Table 3. Gap of some solids
Material	E_g (eV)
RhBe2	0
BeSe	4.2
Bi4BrI3O4	1.78
Bi12GeO20	3.25
BiTeBr	0.62
Cs2KBiCl6	3.35
HoBi	0
PbBiO2Br	2.47
BiSeI	1.32
BiOBr0.125I0.875	1.75